Laboratory data

| composition | unit cell, lab-measured |
|---|---|
| HfAl (Cmcm) | a = 3.253 Å, b = 10.831 Å, c = 4.282 Å |
| MoPb2O5 (C2/m) | 16.98 Å³ per atom |